The bandgap in BiMn2O5 amounts to about 1.2 eV. Bi12GeO20 exhibits a bandgap of 3.25 eV. The valence and conduction bands of Cs3Bi1.6Sb0.4Br9 are separated by 2.52 eV. Cs2BiAgBr6 exhibits a bandgap of around 2.19 eV. Lead bismuth niobate exhibits a bandgap of approximately 2.88 eV. Bi2Pt has a bandgap of 0 eV. It is a metal.